Table 8. Bandgap of some solids
Material	E_g (eV)
platinum silicide (PtSi)	0
LaRu2Si2	0
silicon arsenide	1.45
MgY6Si2S14	2.26
LaNiSi	0
HfIrSi	0